NaHfCuS₃
Band gap: 1.5 eV

sodium
Band gap: 0 eV